- CdTe (F-43m): Knoop hardness (experimental) 0.53 GPa